E_g(NiC₂(SN)₂) = 2.5 eV. Indium sulphide (In₂S₃) is a semiconductor with a band gap of approximately 2.0 eV. The band gap is 4.48 eV in Lu₂SO₂, against 1.8 eV in silver thioantimonite (Ag₃SbS₃). The band gap of Tl₃Bi₃(PS₄)₄ (1.88 eV) is narrower than that of PbGeS₃ (2.57 eV).